Measured properties

[experimental] W (Im-3m, polycrystal): Pressure derivative of the volume thermal expansion coefficient of bcc tungsten at constant temperature, (dα_V/dP)_T, from an equation-of-state fit to cell volumes measured up to 10.5 GPa and 1073 K; negative means that the expansion coefficient falls as pressure rises (α_V is about 1.2e-5 1/K at 298 K and zero pressure): value = -1.44 1e-7 1/(K GPa)